It takes approximately 2.22 eV to lift an electron across the bandgap of Cu6PS5Cl. It takes about 1.1 eV to lift an electron across the bandgap of IrP2. The valence and conduction bands of InAs0.81P0.19 are separated by 0.56 eV. SiP's bandgap is 1.71 eV.